Consider BaGe2, which has a band gap of about 1.0 eV. BaGa2GeS6 is known to have a band gap of around 3.26 eV. V3Ge2 has a band gap of 0 eV. It is a metal. For Cu0.88Ga0.815Ge0.17S2, the band gap is about 2.15 eV. The band gap of Ge2Pd2Yb is 0 eV, as it is metallic. Li2CdGeSe4 exhibits a band gap of approximately 2.5 eV.